Some typical values of the band-gap energy are 0.7 eV for VI₃, 0 eV for VN0.80, 1.91 eV for KV₃O₈ and 2.36 eV for BaTa₂V₂O₁₁.